Energy gap
- In3As1.989P1.011: 0.7 eV
- EuRhIn: 0 eV